The forbidden gap is 1.77 eV for Cd4GeSe6, 1.56 eV for Cd0.908Zn0.092Te, 2.1 eV for ZnCdSe2 and 2.4 eV for CdTm2S4.